It takes around 3.9 eV to lift an electron across the band gap of Li2SrTa2O7. Eg(BaSrTa2(NO2)2) = 1.95 eV. For TaPdTe5, the band gap is zero. For Ta2AlC, the band gap is zero.